H4Pb3C4Br4O4 is a wide-gap material whose bandgap is approximately 3.71 eV. BaZr0.999Bi0.001O3 is a wide-gap material. Its bandgap is 4.9 eV. How wide is the bandgap in NiOOH? It's 1.75 eV. SrGeOS2 is a wide-gap material. Its bandgap is around 3.9 eV.